CdGaInS4 exhibits a band gap of 2.58 eV. The conduction band of Ba2FeBiS5 lies around 1.28 eV above its valence band. With a band gap of around 0.9 eV, In4S5 is a semiconductor. Another example is Nd2SO2, with a band gap of 4.28 eV. PbS possesses a band gap of around 0.41 eV. NaInS0.5Se1.5's band gap is 2.48 eV.